The band gap is 2.25 eV for PbVO3Cl, 3.8 eV for AgScO2, 0.7 eV for SnO, 1.6 eV for Tl2Mn2O7, 3.5 eV for CsZr0.5W1.5O6, 2.3 eV for PbCrO4, 1.3 eV for CuNb3O8, 5.1 eV for SnB2O3F2, 2.2 eV for NiNb2O6 and 2.63 eV for BaCrO4.